Energy gap
- molybdenum diboride (MoB₂): 0 eV
- DyMo₆S₈: 0 eV
- Ni₂Mo₃O₈: 1.7 eV
- Mo₆S₃Br₆: 1.64 eV